Measured properties

- H4C3NOF3 (P21/c, 141 K): unit cell (lab-measured) 10.55 Å³ per atom
- Fe4.70Mg0.22Si3O12 (Pnma): unit cell (lab-measured) a = 10.25 Å, c = 4.81 Å
- AgC2S2(OF)6 (P-1): unit cell (lab-measured) a = 4.912 Å, b = 5.114 Å, c = 11.033 Å
- Th7Ni3 (P63mc): unit cell (lab-measured) a = 9.86 Å, c = 6.23 Å, 26.23 Å³ per atom
- Ga (Cmce, 293 K): unit cell (lab-measured) a = 4.521 Å, b = 7.662 Å, c = 4.527 Å
- CeMnSi (P4/nmm): unit cell (lab-measured) c = 7.285 Å
- MoO2 (P21/c, powder, monoclinic): unit cell (lab-measured) a = 5.618 Å, b = 4.867 Å, c = 5.637 Å
- SnI4O12 (P-1, 296 K): unit cell (lab-measured) 15.65 Å³ per atom
- Na5P3O10 (C2/c): unit cell (lab-measured) 13.08 Å³ per atom
- C10H8N2O3S (P-1, 293 K): unit cell (lab-measured) 9.97 Å³ per atom
- Li3Fe2As3O12 (P21/c): unit cell (lab-measured) 11.73 Å³ per atom
- PPd3 (Pnma): unit cell (lab-measured) a = 5.971 Å, b = 7.445 Å, c = 5.166 Å, 14.35 Å³ per atom
- Ba9Rh8O24 (R-3c): unit cell (lab-measured) a = 10.09 Å, c = 41.462 Å, 14.86 Å³ per atom
- Ba4NbMn3O12 (R-3m, powder, 12R hexagonal perovskite, hexagonal setting, 300 K): unit cell (lab-measured) a = 5.733 Å, c = 28.166 Å
- Ba2Ni7F18 (P-1): unit cell (lab-measured) 12.36 Å³ per atom
- OsCl2O (Immm): unit cell (lab-measured) b = 3.701 Å